Table 1. Band gap of some solids
Material	Eg (eV)
BaLa4Ti4O15	3.85
Cs2TiBr2I4	1.04